The band gap in Ag₂PbSiS₄ amounts to 1.87 eV.

For W₅SiB₂, the band gap is zero.

$E_g$(Ca₆SiGeO₂) = 0.84 eV.

LaPd₂Si₂ is a metallic conductor, and has no band gap.